Another example is Cu1.92Zn0.98Ge0.18Si0.85Se4, with a band gap of around 1.95 eV. CeRuSi3 is a metal, with no band gap. The band gap is 3.61 eV in SrCdSiS4, against 1.08 eV in Ru2Si3 (orthorhombic). The conduction band of ReSi2 lies 0.13 eV above its valence band. CFe2Si2Y2 is a metallic conductor, and has no band gap. For CaMgSi, the band gap is 0.26 eV. LaPtSi is metallic, so its band gap is 0 eV. Tb2Mo3Si4 is a metal ($E_g$ = 0 eV). RhSi3Th is a metal, with no band gap.